NaMnPO4
Bandgap: 5.18 eV

Er2Ti2S2O5
Bandgap: 1.94 eV

Mn2O3
Bandgap: 0.45 eV

Bi4Ti3O12
Bandgap: 3.1 eV

Na2H3C3N3O4
Bandgap: 5.06 eV

LaScO3
Bandgap: 6.0 eV